Cu0.8Ni0.2 is metallic, so its band gap is 0 eV.

The conduction band of CuTeBr lies about 1.4 eV above its valence band.

What is the band gap of CuTe2I? It is 1.2 eV.

Cu2CdGeS2.4Se1.6 is characterized by a band gap of about 1.75 eV.